For Bi12SiO20, the band gap is 3.25 eV.

The valence and conduction bands of BiCuOS0.5Se0.5 are separated by around 0.89 eV.

Bi0.5Na0.5TiO3 has a band gap of 3.3 eV.

Tm2O3 has a wider band gap (5.4 eV) than CdO (0.84 eV).

The band gap in Ba2ScTaO6 amounts to 4.66 eV.

Zn0.76Ga0.24N0.24O0.76 has a 2.83 eV band gap.

What is the band gap of Li0.031Ni0.969O? It is about 3.84 eV.

ScV0.1P0.9O4 possesses a band gap of 4.24 eV.

The band gap of AgAl0.2Ga0.8O2 is around 2.31 eV.